Values from experiment

Cu3PSe4 (Pmn21, powder, enargite, orthorhombic) by measurement -> unit cell a = 7.697 Å, b = 6.661 Å, c = 6.381 Å
CoIn3 (P42/mnm) by measurement -> unit cell a = 6.828 Å, c = 7.091 Å
UAsS (P4/nmm, powder) by measurement -> unit cell a = 3.877 Å, c = 8.162 Å
La0.2Sr0.8MnO3 (Pm-3m, ceramic, cubic perovskite, 300 K) by measurement -> unit cell a = 3.826 Å
As2Pb2O5 (P21/c) by measurement -> unit cell 17.26 Å³ per atom
CdGeO3 (Pnma) by measurement -> unit cell a = 5.261 Å, b = 7.426 Å, c = 5.211 Å
YbHCl (P4/nmm, powder) by measurement -> unit cell c = 6.801 Å
ZnSnP1.5As0.5 (I-42d) by measurement -> unit cell a = 5.706 Å, c = 11.389 Å
La3VPbO8 (Cmcm, 100 K) by measurement -> unit cell a = 5.871 Å, b = 17.877 Å, c = 7.899 Å, 15.94 Å³ per atom
FePt0.8Ni0.2 (P4/mmm) by measurement -> unit cell c = 3.697 Å
NiS1.76Se0.24 (Pa-3, pyrite, 12 K) by measurement -> unit cell a = 5.707 Å
CsAg3S2 (C2/m, powder) by measurement -> unit cell a = 16.175 Å, b = 4.325 Å, c = 8.98 Å
Sr2CoO2Br2 (I4/mmm, powder) by measurement -> unit cell a = 4.089 Å, c = 16.408 Å
Ca3FeRhO6 (R-3c) by measurement -> unit cell a = 9.188 Å, c = 10.775 Å, 11.94 Å³ per atom
NbCrGa (P63/mmc) by measurement -> unit cell a = 4.993 Å
Yb2Ni3B6 (Cmmm) by measurement -> unit cell a = 7.627 Å, b = 8.604 Å, c = 3.443 Å, 10.27 Å³ per atom
Li2ZnSnSe4 (Pc, 296 K) by measurement -> unit cell a = 6.685 Å, b = 7.03 Å
Nb0.95Ta0.912Ti1.114V1.024O0.021 (Im-3m) by measurement -> unit cell a = 3.239 Å
UBi (Fm-3m, 300 K) by measurement -> unit cell a = 6.364 Å
ReH5C2O3 (P21/c, 150 K) by measurement -> unit cell 11.16 Å³ per atom
Rb4V5CdClO15 (P4) by measurement -> unit cell a = 9.142 Å, c = 5.525 Å, 17.76 Å³ per atom
C8H10BrN3O2 (Cc, 100 K) by measurement -> unit cell 9.86 Å³ per atom
Eu0.54Co4Sb12 (Im-3) by measurement -> unit cell a = 9.094 Å
Li2GeEuS4 (I-42m) by measurement -> unit cell a = 6.545 Å, c = 7.696 Å